Table 3. Bandgap of some solids
Material	Eg (eV)
Na₂MnGe₂Se₆	1.93
Mn₁₅Si₂₆	0.7
MnCN₂	3.4
SrMnGe₂O₆	3.39
KMnCuTe₂	0.95
MnSb₂S₄	1.0
BaMnSnS₄	1.9
MnZn(GeN₂)₂	2.6
MnP₄ (C2/c)	0.28
Mn₂V₂O₇	1.75